Band gap
- KBiS₂ (alloy): 1.23 eV
- Bi₂K: 0 eV
- K₂SnAs₂S₆: 1.89 eV
- KEuSiS₄: 1.72 eV